Values from experiment

BaClF (P4/nmm, powder, along a, 295 K): Zero-pressure linear modulus of the a axis, Ba = -dP/dln(a) (positive: a shrinks under pressure), from a Murnaghan-type fit of a against pressure up to about 21 GPa at room temperature; uncertainty 12 GPa by measurement -> value 132 GPa
TaPbSe2 (P-6m2): Hydrostatic pressure (approximate) at which P-6m2 PbTaSe2 undergoes a first-order structural transition to its high-pressure phase, in the low-temperature limit (about 5 K and below) by measurement -> value 0.25 GPa
ZnSiP2 (I-42d, powder, 295 K): Zero-pressure bulk modulus B0 of chalcopyrite ZnSiP2 from a third-order Birch-Murnaghan fit of cell volume against pressure at room temperature (fitted with B0' = 6.3) by measurement -> value 97.5 GPa
NiI2 (R-3m, powder, rhombohedral R-3m layered, 200 K): rhombohedral to monoclinic, from peak splitting by measurement -> value 15 GPa